Sr₂ScO₃CuS is a wide-gap material with an energy gap of 3.17 eV.

Take the energy gap of distrontium copper trioxide to be approximately 1.5 eV.